Going from caesium iodate to strontium tetraborate, the band gap rises from 4.2 eV to 10.33 eV. Rubidium iodate is a wide-gap material. Its band gap is 4.0 eV. CrFeO₃ is known to have a band gap of approximately 1.67 eV. SmHfO₂N has a band gap of about 2.85 eV. Consider YBa₂Cu₃O₆, which has a band gap of around 1.7 eV. What is the band gap of GdFe₂BiO₆? It is 1.8 eV. For YAG, E_g = 6.5 eV. The band gap in PrZnAsO amounts to approximately 1.9 eV. Consider K₃WO₃F₃, which has a band gap of approximately 4.3 eV.